Laboratory data

Researchers measured BaMn2As2 (I4/mmm, powder, tetragonal ThCr2Si2-type, for Mn, 10 K) and found that its ordered moment is 3.88 μB.
When Sr2TmRuO6 (P21/c, at 10 K, by neutron diffraction, on a powder, for Tm) is measured, the ordered moment is 1.4 μB.
When Nd2NiO4 (P42/ncm, powder, low-temperature tetragonal (LTT) Ruddlesden-Popper, for Nd, 1.5 K) is measured, the ordered moment is 3.2 μB.
When CoPS3 (C2/m, at 4 K, by neutron diffraction, on a single crystal, for Co) is measured, the ordered moment is 3.36 μB.
Researchers measured Sr2ErRuO6 (P21/c, powder, for Ru, 4.2 K) and found that its ordered moment is 1.74 μB.
When U0.75Np0.25O2 (Fm-3m, fluorite, for Np) is measured, the ordered moment is 0.6 μB.
When ErTiGe (P4/nmm, powder, for Er, 2 K) is measured, the ordered moment is 8.6 μB.
When KCrS2 (R-3m, by neutron scattering, for Cr) is measured, the ordered moment is 3.04 μB.